Consider Li₅GaSe₄, which has a band gap of 3.2 eV.

With a band gap of 3.54 eV, LiBa₂GaS₄ is a wide-gap material.

Tl₂InGaTe₄ has a band gap of 0.88 eV.

The band gap in Ba₂YGaTe₅ amounts to approximately 1.08 eV.

The band gap is 2.43 eV in Sr₂GaO₃CuS, against 1.7 eV in Ga2.25As0.75Se2.25.

The accepted value for the band gap of GaFeO₃ is approximately 2.7 eV.

Another example is Li0.5Ag0.5GaSe2, with a band gap of 2.2 eV.

Consider Ga1.8In0.2O3, which has a band gap of around 4.36 eV.

For GaHf₂, the band gap is zero.